It takes about 2.36 eV to lift an electron across the band gap of Ca2Sb2O2S3. CaTe is a wide-gap material with a band gap of 4.1 eV. What is the band gap of Ca3Ti2O7? It is 3.94 eV. CaNi3 has no band gap: it is a metal. The band gap of CaAs3 (0.17 eV) is narrower than that of CaMgZnN2 (2.45 eV). CaRh2 is metallic, so its band gap is 0 eV. CaV2O4 is a narrow-gap material. Its band gap is 0.07 eV. Eg(Ca2FeClO3) = 2.19 eV. What is the band gap of CaGaSi? It has none, as it is a metal.